RuGe
Band gap: 0.15 eV

NbPtGe
Band gap: 0 eV

GeAs2
Band gap: 1.06 eV

Cu0.645Ga0.615Ge0.38S2
Band gap: 2.28 eV

CdGeAs2
Band gap: 0.53 eV

HfGe
Band gap: 0 eV

GeSe
Band gap: 1.16 eV

Cs2SnGeBr6
Band gap: 1.9 eV

V3Ge2
Band gap: 0 eV

Bi4Ge3O12
Band gap: 4.1 eV